Gap
- LaNi2: 0 eV
- LaCrSb3: 0 eV